The bandgap is 0.14 eV for KHgAs, 0.54 eV for In0.821Ga0.179As, 0.58 eV for Ga0.878In0.122As0.113Sb0.887, 1.15 eV for RhAs₂, 0 eV for La₄As₃, 1.83 eV for MgSiAs₂, 0.9 eV for ZnAs, 0 eV for NaSn₂As₂, 0.58 eV for In0.7Ga0.3As and 0.65 eV for KSnAs.